Another example is BaTeO₃ (P21/m), with a band gap of 3.7 eV.

For BiO₂, E_g = 2.0 eV.